CeCoSi3 is metallic, so its band gap is 0 eV. For CeMgZn2, the band gap is zero. CeTmS3 possesses a band gap of 1.3 eV. Ce3Al is a metal (E_g = 0 eV). For CeCo2Si2, the band gap is zero. With a band gap of 2.47 eV, CsCdSmSe3 is a semiconductor.